AgGaTe2 is characterized by a bandgap of 1.32 eV. The accepted value for the bandgap of La3Ga5.5Nb0.5O14 is about 3.95 eV. BaGa4Se7 has a 2.64 eV bandgap. It takes 0.43 eV to lift an electron across the bandgap of Ca5Ga2Sb6.